Table 8. Band gap of some solids
Material	$E_g$ (eV)
Pr0.5Sr0.5MnO3	0.3
K0.5Bi0.5TiO3	3.01
Tb₄O₄Se₃	1.38
Ag₂CrO₄	1.8
Mg₂SiO₄	8.7
Gd₂MoO₆	3.28
C₂₂H₂₂N₂O₂S₂	2.73
KTiNbO₅	3.6
KSc(SeO₃)₂	5.4
NaSbO₃	3.6